Values from experiment

| compound | unit cell, experimental |
|---|---|
| Mg0.8Ni0.2O (Fm-3m, rock salt solid solution) | a = 4.207 Å |
| Li2Co(WO4)2 (P-1, powder) | a = 4.916 Å, b = 5.66 Å, c = 5.875 Å |